TaReSi is a metallic conductor, and has no band gap.

What is the band gap of Ca2Al3Si4? It has none, as it is a metal.

For Cu2CdSiS4, the band gap is about 2.45 eV.

Ag2In2SiSe6 possesses a band gap of 1.68 eV.